Reported measurements

- SrCuO2 (Cmcm): Glassy spin-freezing temperature, in the zero-frequency limit, of the quasi-long-range antiferromagnetic state in SrCuO2 with nominally 1% of Cu replaced by Co: value (lab-measured) 5.2 K
- MgCr2O4 (Fd-3m, powder): Curie-Weiss temperature (negative means antiferromagnetic exchange) of Mg1.02Cr1.98O4, with Mg-on-Cr antisites on 1% of the Cr sites, compensated by Cr4+; smaller in size than the -433 K of stoichiometric MgCr2O4: value (lab-measured) -419 K
- Hf(MnSn)6 (P6/mmm, powder): Neel temperature, from paramagnet to antiferromagnet (at 300 K, ferromagnetic Mn planes stacked + + - - along c, k = 0,0,1/2, antiparallel across the Hf-containing slab): value (lab-measured) 575 K
- FeSn (P6/mmm): Neel temperature of FeSn, below which the Fe spins are parallel within each kagome plane and alternate in sign from one plane to the next along c: value (lab-measured) 365 K
- ZrC (Fm-3m): Critical (consolute) temperature of the miscibility gap in rock-salt ZrC-TiC solid solutions, reached at 45 mol% ZrC (55% of the Zr replaced by Ti); below it the mixed carbide separates into Zr-rich and Ti-rich phases, so mixing Ti into ZrC costs energy: value (lab-measured) 2273 K
- Mn5Si3 (P63/mcm, polycrystal): Temperature of the lower transition, between two antiferromagnetic phases, in undoped Mn5Si3, the reference for the Fe-substituted series: value (lab-measured) 62 K
- Sr2CoTeO6 (P21/c, powder): Temperature of the continuous octahedral-tilt transition from P21/n (below) to I2/m (above) with 50% of the Co replaced by Fe; undoped Sr2CoTeO6 is still P21/n at room temperature, so Fe lowers it: value (lab-measured) 160 K
- ScFe2 (P63/mmc): Curie temperature of C14 ScFe2 at ambient pressure, below which it is ferromagnetic (Fe spins parallel): value (lab-measured) 540 K
- NiS (P63/mmc): Antiferromagnetic ordering temperature (first-order metal-nonmetal transition) of NiAs-type NiS with about 0.5% Ni vacancies. More vacancies lower it. The vacancy content was estimated from a published diagram of transition temperature against composition: value (lab-measured) 246 K
- Ni (Fm-3m): Curie temperature of pure fcc nickel: ferromagnetic (parallel spins) below it, paramagnetic above: value (lab-measured) 631 K
- U2PN2 (P-3m1): Néel temperature (antiferromagnetic order) with all P replaced by As, in isostructural U2N2As; up from 363 K in unsubstituted U2N2P: value (lab-measured) 403 K
- CrGe (P213): Curie-Weiss temperature of paramagnetic CrGe, fitted to the susceptibility above 200 K (negative conventionally means net antiferromagnetic coupling; it is not an ordering temperature, as this itinerant metal does not order): value (lab-measured) -391 K